Band gap
- Ca₃Ti₂O₇: 3.94 eV
- HoMnO₃: 1.35 eV
- ZnTa₂O₆: 4.36 eV
- AgIO₃: 3.4 eV